Sc6FeTe2 has no band gap: it is a metal.

ScGa3 has no band gap: it is a metal.

Gd3Sc2Ga3O12 is an insulator. Its band gap is around 6.4 eV.

Take the band gap of ScCuCa0.01O2 to be 3.91 eV.

ZnSc2Se4 exhibits a band gap of 1.35 eV.

Sr2ScO3CuSe is characterized by a band gap of around 2.95 eV.